The bandgap is 2.67 eV for CuAlSe₂ and 0 eV for UAl₃Ni₂.